Tl2SiSe3 is a semiconductor with a band gap of 2.1 eV. Cs2Tl2Cl6's band gap is around 2.5 eV. Tl2Pt3 is metallic, so its band gap is 0 eV. The band gap of Tl2SnHgSe4 (1.26 eV) is narrower than that of TlInS2 (2.2 eV). The band gap of Tl2GeTe5 is about 0.17 eV.